| Compound | $E_g$ (eV) |
|---|---|
| (TaSe₄)₂I | 0.26 |
| tantalum diantimonide (TaSb₂) | 0 |